Hf2Se3S
Forbidden gap: 1.35 eV

Tl2Hg3S4
Forbidden gap: 2.05 eV